Experimental results

## TmPO4 (I41/amd, powder, zircon): B0'
Experimental results
value: 4.7 1

## Rh (Fm-3m, powder): Pressure derivative of the isothermal bulk modulus, dK/dP at zero pressure and room temperature (positive means stiffening under compression), from a Vinet fit to volumes measured from 0 to 55 GPa, with K0 = 251 GPa
Experimental results
value: 5.7 1

## ZnSe (F-43m, 295 K): Hydrostatic pressure derivative dc11/dP of the elastic constant c11 of zinc-blende ZnSe at 295 K, measured up to 0.6 GPa; positive means stiffening
Experimental results
value: 4.44 1

## P (R-3m, powder, 295 K): Pressure derivative of the bulk modulus, K0' = dK/dP (positive means stiffening), of A7 phosphorus, fitted to its volume under hydrostatic pressures of 5 to 10.5 GPa at room temperature with K0 = 64.8 GPa
Experimental results
value: 2.4 1

## Lu2Ir2O7 (Fd-3m, powder, pyrochlore, 300 K): K', third-order Birch-Murnaghan
Experimental results
value: 4.23 1

## Rh (Fm-3m): Nearest-neighbour Warren-Cowley short-range order parameter of fcc Rh0.47Pt0.53 equilibrated at 923 K; zero is a random alloy and negative means a preference for unlike Rh-Pt neighbours
Experimental results
value: -0.046 1

## SiC (F-43m, 3-layer polytype): Mode Grüneisen parameter, -dln(frequency)/dln(volume), of the zone-centre TO phonon of 3C-SiC under hydrostatic pressure (positive = stiffens on compression)
Experimental results
value: 1.102 1

## LiNbO3 (R3c): Mode Grüneisen parameter (-dln(frequency)/dln(volume)) of the E(TO) Raman mode near 322 cm-1 under hydrostatic pressure; positive means the frequency rises on compression
Experimental results
value: 1.22 1

## Li3P (P63/mmc, powder): Pressure derivative of the bulk modulus, B' = dB/dP at zero pressure, of hexagonal Li3P, from a third-order Birch-Murnaghan fit to its measured volume against pressure below the transition near 6 GPa (positive means stiffening under compression; uncertainty 2)
Experimental results
value: 6 1

## Pb (Fm-3m, fcc (cF4), 300 K): K0' from ultrasonic data
Experimental results
value: 5.7 1

## CuBiSeO (P4/nmm, powder): Pressure derivative dB/dP of the bulk modulus of tetragonal BiCuSeO at zero pressure, from a third-order Birch-Murnaghan fit of room-temperature volume against pressure (with B0 = 83 GPa); positive means stiffening on compression
Experimental results
value: 6.8 1

## Hf (P63/mmc, 295 K): Axial ratio c/a of hcp Hf compressed to about 55 GPa at room temperature, up from about 1.58 at ambient pressure
Experimental results
value: 1.625 1

## ZnO (P63mc, powder, 298 K): Local c/a ratio of the MgO4 tetrahedron (twice its height along c divided by a), in ZnO with 12.5% of Zn replaced by Mg; below the 1.602 of pure ZnO, so the tetrahedron is flattened along c
Experimental results
value: 1.509 1

## Ti (P63/mmc, polycrystal, 300 K): Ratio of the c-axis to the a-axis linear thermal expansion coefficient of omega-Ti (P6/mmm) at 300 K and ambient pressure (1 is isotropic); hcp alpha-Ti measured in the same way has 0.69
Experimental results
value: 0.98 1

## SnSe (Cmcm, powder, 295 K): Pressure derivative of the bulk modulus, dB/dP, of the Cmcm (Bbmm) phase of SnSe at room temperature (positive: it stiffens on compression), from a third-order Birch-Murnaghan fit with B0 = 55.4 GPa to volumes of this phase, which was seen from 19.3 GPa upward
Experimental results
value: 4.55 1

## Os (P63/mmc, 300 K): Mode Grüneisen parameter -dln(omega)/dln(V) of the Raman-active E2g phonon at 300 K, from its initial shift under hydrostatic pressure and a bulk modulus of 400 GPa; positive means the mode stiffens on compression
Experimental results
value: 1.77 1